| Material | Eg (eV) |
|---|---|
| Li2SrSnS4 | 3.1 |
| K2Au2SnS4 | 2.78 |
| Sm2Ti2S2O5 | 2.0 |
| TlNi2S2 | 0 |
| Cu2SiS3 | 2.56 |
| HgEuSnS4 | 2.14 |